Reported measurements

composition & method & value [deg C] \\
\hline
HfO2 (Fm-3m): Temperature of the structural transition of pure HfO2 between tetragonal (P42/nmc, stable below) and cubic fluorite (stable above) at ambient pressure, 2530 deg C; best value from an assessment of experiments & experiment & 2530 \\
ZnAg (Pm-3m): Critical temperature of second-order chemical ordering of Au and Ag on the noble-metal sublattice (CsCl-type B2 above, Heusler L21 below) in AgZn with half of the Ag atoms replaced by Au (AuAgZn2) & experiment & 336.18 \\